UIrGa has a bandgap of 0 eV. It is a metal. The bandgap of FeGa2.634Al0.366 is 0.4 eV. GaN possesses a bandgap of around 3.4 eV. GaZr₂ is a metallic conductor, and has no bandgap. CaGa₂S₄'s bandgap is around 4.2 eV. What is the bandgap of Ga₄Pb₄GeS₁₂? It is approximately 2.35 eV.